Am
Band gap: 0 eV

Ar
Band gap: 14.2 eV

SrOs₄As₁₂
Band gap: 0 eV

LaNi₂AsN
Band gap: 0 eV